NH3 (P213, a mean of measurements corrected to that temperature, at 298.15 K) by measurement -> sublimation enthalpy 29.8 kJ/mol
C6H6 (Pbca, extrapolated from below the melting point, at 298 K) by measurement -> sublimation enthalpy 44.7 kJ/mol